NaBi(WO4)2
Band gap: 3.47 eV

Bi(SbTe2)3
Band gap: 0.17 eV

Cs2BiAgBr6
Band gap: 2.19 eV

Bi3Re3O11
Band gap: 0 eV

BiSnSbO6
Band gap: 2.83 eV

DyV2BiO8
Band gap: 2.66 eV